Bandgap
- Er3GaS6: 3.08 eV
- Eu: 0 eV
- EuGa2Te4: 1.1 eV
- LiEuPSe4: 2.0 eV
- EuNi2P4: 0 eV
- EuO: 1.12 eV